Band-gap energy
- Cu3YTe3: 0.72 eV
- BaY2NiO5: 2.3 eV
- Pd2YSn: 0 eV
- Cs2NaYI6: 3.65 eV
- yttrium vanadate: 3.7 eV
- CuY: 0 eV